GdAB is an insulator whose forbidden gap is approximately 7.08 eV.

The valence and conduction bands of gadolinium gallium garnet (Gd3Ga5O12) are separated by 5.7 eV.

Eg(BiGdO3) = 2.25 eV.

GdScS3 is known to have a forbidden gap of 2.1 eV.

Gadolinium orthoaluminate exhibits a forbidden gap of approximately 7.08 eV.

CsCdGdSe3's forbidden gap is approximately 2.6 eV.